HfRe2 is metallic, so its band gap is 0 eV. Hf3Co(CuS4)2's band gap is approximately 0.22 eV. HfZn2 is a metallic conductor, and has no band gap. Hafnium diboride is a metal ($E_g$ = 0 eV). Hafnium nickel stannide has a band gap of around 0.49 eV. Consider hafnium(IV) selenide (HfSe2), which has a band gap of 1.13 eV. The band gap of hafnium (Hf) is 0 eV, as it is metallic. What is the band gap of GeHfIr? It has none, as it is a metal. Take the band gap of Li2HfTeO6 to be around 3.98 eV. For hafnium dioxide, the band gap is approximately 5.8 eV.